Measured properties

composition	unit cell (experimental)
LaPd3S4 (Pm-3n, powder, cubic NaPt3O4 type, 300 K)	a = 6.739 Å
H8C6NO2F (P41, 150 K)	a = 6.596 Å, c = 13.975 Å, 8.45 Å³ per atom
PrFeAsO (P4/nmm, powder)	a = 3.985 Å, c = 8.595 Å
Cu3PSe4 (Pmn21, powder, enargite, orthorhombic)	a = 7.697 Å, b = 6.661 Å, c = 6.381 Å
Na2ZnSi3O8 (P21)	12.78 Å³ per atom
NaLi5Sn4 (R3m)	a = 4.71 Å, c = 31.72 Å, 20.31 Å³ per atom
(NH4)3NbO8 (I-42m, powder)	a = 7.046 Å
C7H9BrIN (P-1, 120 K)	12.17 Å³ per atom
Tb4Rh7Sb6 (Im-3m)	a = 8.72 Å
C (P63/mmc)	a = 2.49 Å, c = 4.144 Å, 5.56 Å³ per atom
Cu2HgI4 (I-42m, powder)	a = 6.07 Å, c = 12.15 Å
Ti0.96875Ga0.03125O2 (I41/amd, nanostructure)	a = 3.785 Å, c = 9.458 Å